formula, source, unit cell
"BaSn0.95Fe0.05O3 (Pm-3m, film)", measured, a = 4.119 Å
BaPr2ZnS5 (I4/mcm), measured, "a = 7.872 Å, c = 13.633 Å, 23.47 Å³ per atom"
ZnIn2S4 (Fd-3m), measured, "a = 10.59 Å, 21.21 Å³ per atom"
"Fe2.7Ni0.3GaTe2 (P63/mmc, doped, hexagonal layered van der Waals)", measured, "a = 4.058 Å, c = 16.08 Å"
"Cs2CdGe3Se8 (P212121, 293 K)", measured, "a = 7.705 Å, b = 12.682 Å, c = 17.821 Å, 31.10 Å³ per atom"
"Sr2.71La0.29Sn0.77Bi2.23Se8 (Pnma, orthorhombic Sr3GeSb2Se8 type, Pnma setting, 293 K)", measured, "a = 13.047 Å, b = 4.262 Å, c = 29.22 Å"
SrAl2H2 (P-3m1), measured, "a = 4.528 Å, c = 4.721 Å"
"CaNi3P4O14 (P21/c, powder, monoclinic trimer chain, 300 K)", measured, "a = 7.309 Å, b = 7.557 Å, c = 9.354 Å"
CsCuCl3 (P6122), measured, "a = 7.2 Å, c = 18 Å, 26.94 Å³ per atom"
"C6H4NCl3 (P21, 100 K)", measured, 13.11 Å³ per atom
"PrAlGe (I41md, powder, 295 K)", measured, "a = 4.25 Å, c = 14.623 Å"
"ScU3Sb5 (P63/mcm, 293 K)", measured, "a = 9.214 Å, c = 6.194 Å, 25.30 Å³ per atom"
"C11H4F3NO4S (P-1, 200 K)", measured, c = 14.316 Å
"Nb2O5 (Pbam, powder)", measured, "a = 6.198 Å, c = 3.936 Å"
UTl3 (Pm-3m), measured, "a = 4.675 Å, 25.54 Å³ per atom"
"OsB2 (Pmmn, orthorhombic OsB2 type, Pmmn setting, 100 K)", measured, "a = 4.673 Å, b = 2.87 Å, c = 4.079 Å"
CsC10 (Im-3), measured, "a = 11.79 Å, 12.42 Å³ per atom"
Na3Li3In2F12 (Ia-3d), measured, "a = 12.693 Å, 12.78 Å³ per atom"
"CdSe2O5 (C2/c, 298 K)", measured, 14.89 Å³ per atom
LaS0.87Se0.13F (P4/nmm), measured, "a = 4.059 Å, c = 6.995 Å"
LaTl3 (Pm-3m), measured, a = 4.806 Å
"Pr2Ir2O7 (Fd-3m, cubic pyrochlore, 100 K)", measured, a = 10.383 Å
"Tb2Co3Al9 (Cmcm, powder)", measured, a = 12.761 Å
Zr2V0.96Co3.04 (Fd-3m), measured, a = 7.08 Å